Some typical values of the band gap are 2.05 eV for Mg₂SnS₄, 3.9 eV for SrMg₃SiN₄, 3.92 eV for Mg0.27Zn0.73O, 9.0 eV for manganous fluoride, 1.21 eV for YMn₂O₅, 0 eV for Mn₃SnC, 0 eV for Mn₃AlN, 3.0 eV for manganese phosphorus trisulfide, 0 eV for Mn₂Ga and 3.76 eV for Ca0.95Mn0.05MoO4.